FeSi4P4
Forbidden gap: 1.18 eV

GaFeO3
Forbidden gap: 2.7 eV